Table 2. Band-gap energy of some solids
Material	$E_g$ (eV)
iron sulfarsenide	0.78
SrCu₂As₂	0
RhAsSb	0.4
silver thioarsenite	2.0
Pb₂As₂S₅	1.64
manganese arsenide	0